composition	unit cell (measured)
CsK2AuO2 (Pnma)	a = 12.565 Å, b = 7.273 Å, c = 6.279 Å, 23.91 Å³ per atom
Fe2.05Ni0.95 (Fm-3m, 295 K)	a = 3.588 Å